Hg5Tl7 has a bandgap of 0 eV. It is a metal. Nd2Hf2O7 exhibits a bandgap of around 5.0 eV. Hf2InC is a metal ($E_g$ = 0 eV). NdHfO2N is a wide-gap material whose bandgap is 3.4 eV. It takes 2.17 eV to lift an electron across the bandgap of BaHfN2. $E_g$(BaHf0.54Zr0.46S3) = 1.94 eV. GaHf2 has no bandgap: it is a metal. Hf0.75Nb0.25 is a metal, with no bandgap. SmHfO2N ($E_g$ = 2.85 eV) is a semiconductor. What is the bandgap of HfV2? It has none, as it is a metal.